Experimental results

| composition | value [muB per Cr], measured |
|---|---|
| Cr2CuSe4 (Fd-3m, powder, 5 K): Net magnetisation per Cr atom at 5 K and 7 T (not fully saturated) of CuCr2Se4 with 25% of the Cu replaced by Zn, against a saturated 2.20 muB per Cr without Zn | 2.14 |
| Zn(CrS2)2 (Fd-3m, powder, 2 K): Partial ordered Cr moment at 2 K belonging to the helical order k = (0, 0, 0.79), one of three coexisting antiferromagnetic components (the others give 1.18 and 0.69 muB); not the full moment of a Cr atom | 1.13 |